Experimental results

Experiments find that GdInPt (P-62m, from the magnetic susceptibility, on a single crystal) has a Curie-Weiss temperature of 61.6 K.

Experiment gives DyGeRh (Pnma, from a Curie–Weiss fit, on a polycrystal) a Curie-Weiss temperature of -3 K.

Experiment gives EuIrSi3 (I4mm, from the magnetic susceptibility, on a polycrystal, for Eu) a Curie-Weiss temperature of -17 K.

Experiment gives NiWO4 (P2/c, along a, by magnetic susceptibility, on a single crystal) a Curie-Weiss temperature of -106 K.

Experiments find that Sr2LuRuO6 (P21/c) has a Curie-Weiss temperature of -353 K.

Experiment gives TbInO3 (P63cm, fitted from 10 to 300 K, from the magnetic susceptibility, on a powder) a Curie-Weiss temperature of -17.2 K.

Experiment gives EuO (Fm-3m) a Curie-Weiss temperature of 76 K.

Experiment gives BaNa2Cu(VO4)2 (C2/c, roughly, by magnetic susceptibility, on a polycrystal, for Cu) a Curie-Weiss temperature of -3 K.